Values from experiment

formula, source, value [fractional change of a per at.% Ni]
"AlNi (Pm-3m, polycrystal): Slope of the cubic lattice constant of B2 (Ru50-xNix)Al50, divided by that of RuAl, per at.% Ni (x, of all atoms) replacing Ru, from a linear fit to measurements along the RuAl–NiAl join. Negative means the lattice shrinks as Ni replaces Ru, so replacing Ni by Ru expands NiAl by the same amount per at.%", measured, -0.0006949